Tl₂Hg₃Se₄
Energy gap: 1.57 eV

BaGa₂SnSe₆
Energy gap: 1.95 eV

IrSe₂
Energy gap: 1.0 eV

YbSe
Energy gap: 1.35 eV

Hg₃Se₂Br₂
Energy gap: 2.22 eV

BaHgGeSe₄
Energy gap: 2.49 eV